E_g(dicalcium magnesium disilicate) = 7.0 eV.

La2CaB10O19 is an insulator with a band gap of approximately 8.3 eV.